BaBrCl (Pnma) was studied experimentally, and its melting point equals 1159 K.
Mn2V2O7 (C2/m) was studied experimentally, and its melting point equals 1353 K.
LuCoC2 (Amm2) was studied experimentally, and its melting point equals 1970 K.
As measured, TlCuS (P4/nmm) is found to have a melting point of 689 K.
As measured, C6H5NO2 (P21/c) is found to have a melting point of 278.8 K.
Tb26Ru8In9 (P4/mbm, polycrystal) was studied experimentally, and its melting point equals 1304 K.
Na0.2K0.8AsSe2 (Cc) was studied experimentally, and its melting point equals 589 K.
NdScO3 (Pnma) was studied experimentally, and its melting point equals 2491 K.
As measured, SO2 (Aea2, at the triple point) is found to have a melting point of 198 K.
As measured, C14H10O4S4 (P21/c) is found to have a melting point of 450 K.
As measured, LaHg (Pm-3m) is found to have a melting point of 1351 K.
As measured, LaBr3 (P63/m) is found to have a melting point of 1058 K.
As measured, Tl2Sn(AsS3)2 (P-3, powder) is found to have a melting point of 763 K.
Cu2Se (Fm-3m) was studied experimentally, and its melting point equals 1403 K.
KBr (Fm-3m) was studied experimentally, and its melting point equals 1007 K.
LaMg3 (Fm-3m, roughly) was studied experimentally, and its melting point equals 1070 K.